Laboratory data

- VBO3 (R-3c): Saturation moment per V3+ ion of VBO3 in its ferromagnetic state (V spins parallel, easy plane normal to the threefold axis): value (lab-measured) 1.81 muB per V